Table 9. Bandgap of some solids
Material	E_g (eV)
gallium orthotantalate	4.61
GaMo3	0
ZnGeGaN3	3.03
LiGaGe2Se6	2.64
Cu0.11Li0.89GaO2	3.0
GaS0.37Se0.63	2.24
GaAs0.2Sb0.8	0.68
FeGa2.724Al0.276	0.42
Ni3Ga	0
Zn0.9Ga0.1N0.1O0.9	2.82